Table 5. Bandgap of some solids
Material	Eg (eV)
SrTiO₃	3.2
Bi₄ClI₃O₄	1.81
CsNdTa₂O₇	4.4
Ba₂Ca(BO₂)₆	6.97
Be0.6Zn0.4O	5.01
Ti0.993V0.007O2	3.18
LiNb0.11Ta0.89O3	4.01
Lu₃Al₅O₁₂	7.0
CuRhO₂	1.9
Fe₂Mo₃O₈	1.0